Table 8. Band-gap energy of some solids
Material	Eg (eV)
Cs2Nb4O11	3.7
Be2SiO4	8.5